## Sr2RhTaO6 (I4/m, powder)
Experimental results
unit cell: c = 7.917 Å

## Ba4Br6O (P63mc, 173 K)
Experimental results
unit cell: a = 10.301 Å

## AlH3O3 (P21/c)
Experimental results
unit cell: 7.39 Å³ per atom

## Cu7S4 (Pnma)
Experimental results
unit cell: a = 7.89 Å, b = 7.84 Å, c = 11.01 Å, 15.48 Å³ per atom

## VOF3 (P21/c, 183 K)
Experimental results
unit cell: 13.02 Å³ per atom

## InH18C6S3Cl3O3 (P-1, 90 K)
Experimental results
unit cell: 11.96 Å³ per atom

## C12H16AgBF4N4O2 (P-4, 293 K)
Experimental results
unit cell: a = 9.006 Å, c = 5.663 Å, 11.48 Å³ per atom

## Li2MgSn (Fm-3m)
Experimental results
unit cell: a = 6.764 Å

## Ba4Ga2O7 (P21/c)
Experimental results
unit cell: 17.47 Å³ per atom

## BaSbAu (P63/mmc, powder)
Experimental results
unit cell: a = 4.75 Å, c = 9.327 Å

## LiLaGe2 (Pnma, 200 K)
Experimental results
unit cell: a = 7.841 Å, b = 4.006 Å, c = 10.876 Å, 21.35 Å³ per atom

## CsPr2CuS4 (Cmcm, 293 K)
Experimental results
unit cell: b = 14.331 Å

## Pu2Co (P-62m)
Experimental results
unit cell: a = 7.902 Å, c = 3.549 Å

## ErPd2Pb (Fm-3m)
Experimental results
unit cell: a = 6.76 Å

## N2H8PO3F (Pna21, 260 K)
Experimental results
unit cell: a = 7.93 Å, b = 11.338 Å, c = 6.024 Å, 9.03 Å³ per atom

## Zn4Cu5Te3O18 (C2)
Experimental results
unit cell: 11.27 Å³ per atom

## WP2 (Cmc21, beta, orthorhombic, Cmc21 setting)
Experimental results
unit cell: a = 3.165 Å, c = 4.973 Å

## ErSeClO3 (Pnma)
Experimental results
unit cell: c = 8.743 Å

## Zn0.4Fe0.6Cu2GeSe4 (I-42m)
Experimental results
unit cell: a = 5.59 Å, c = 11.112 Å

## K2Cr4O13 (Pc)
Experimental results
unit cell: 16.19 Å³ per atom

## K2S2O8 (P-1)
Experimental results
unit cell: c = 7.034 Å

## CsCeF5 (P21/c, 295 K)
Experimental results
unit cell: 17.29 Å³ per atom

## Nd2TeO2 (I4/mmm)
Experimental results
unit cell: a = 4.031 Å, c = 12.771 Å, 20.75 Å³ per atom

## CuC6O4N6H4 (C2/m, 298 K)
Experimental results
unit cell: 12.13 Å³ per atom

## Ta5Sb4 (I4/m, 293 K)
Experimental results
unit cell: a = 10.236 Å, c = 3.542 Å, 20.62 Å³ per atom

## Ba3Si5O13 (P21/c)
Experimental results
unit cell: 15.49 Å³ per atom

## TiFe1.2Ni0.8Al (Fm-3m, Heusler, Fe/Ni mixed on 8c, partial Ti/Al disorder)
Experimental results
unit cell: a = 5.872 Å

## TbCu5.53Ga6.47 (I4/mmm, 298 K)
Experimental results
unit cell: a = 8.622 Å, c = 5.175 Å

## YMnO3 (Pnma)
Experimental results
unit cell: a = 5.803 Å, b = 7.364 Å, c = 5.242 Å

## V2Ge0.2As0.8C (P63/mmc, 293 K)
Experimental results
unit cell: a = 3.092 Å, c = 11.528 Å

## PrZn3P3 (P63/mmc)
Experimental results
unit cell: a = 4.04 Å, c = 19.979 Å

## Dy2Te5O13 (P-1)
Experimental results
unit cell: 15.40 Å³ per atom